HgBr2 has a 3.6 eV bandgap.

Another example is Cs2SnCl5.77Br0.23, with a bandgap of approximately 4.63 eV.

ScBr3 is characterized by a bandgap of 3.5 eV.

The bandgap in Sb4Br2O5 amounts to approximately 3.4 eV.